Some typical values of the band gap are 0.08 eV for GdPdBi and 1.7 eV for BiI3.